Band gap
- Pb2.8SBr1.8I1.9: 2.29 eV
- Cs2SnI5.28Br0.72: 1.29 eV
- LiIO₃: 4.37 eV
- SbI₃: 2.3 eV